Measured properties

formula	superconducting temperature (measured) [K]
LaPd2Ge2 (I4/mmm, at the onset of the transition, from the heat capacity, on a polycrystal)	1.1